Table 5. Bandgap of some solids
Material	$E_g$ (eV)
Li6PS5I	3.91
LiLu(MoO4)2	3.58
Li0.9Zn0.1Ge1.9Ga0.1N3	3.72
lithium triniobate	3.71
LLF	11.0
LiNb0.11Ta0.89O3	4.01